Reported measurements

Experiments find that WS2 (P63/mmc, monolayer, 1H monolayer) has an in-plane stiffness of 177 N/m.